Some typical values of the bandgap are 1.81 eV for Cs2Sn0.25Ti0.75Br6, 3.5 eV for ScBr3, 2.43 eV for Hg3AsS4Br, 3.5 eV for NiBr2, 2.57 eV for CsPbBr2Cl and 2.02 eV for Bi4Br3IO4.